Forbidden gap
- Zr5Sn3: 0 eV
- Pb0.97Sn0.03Se: 0.24 eV
- Cu2Sn0.5Si0.5S3: 1.4 eV
- ZrSnS3: 1.16 eV
- Ni2SnU2: 0 eV
- SnSe0.67S0.3I0.03: 0.97 eV